Ba0.6Sr0.4TiO3 (E_g = 3.1 eV) is a wide-gap material. Sr3SbN has a 1.15 eV bandgap.